Band gap
- URu2Al10: 0 eV
- YAl3(BO3)4: 7.5 eV
- ZrAl2: 0 eV
- Gd3Ga3Al2O12: 5.96 eV